Bandgap
- RbHgSbSe3: 1.75 eV
- rubidium germanium chloride (RbGeCl3): 3.9 eV
- rubidium lanthanum tantalate: 3.88 eV
- RbEuAsS3: 2.0 eV
- Rb4GeP4S12: 3.0 eV
- RbSb: 0.88 eV
- Rb3Bi2Br9: 2.62 eV
- Rb2Au2I6: 1.11 eV
- Rb2SnBr5.5I0.5: 2.29 eV
- RbZnAgS2: 2.05 eV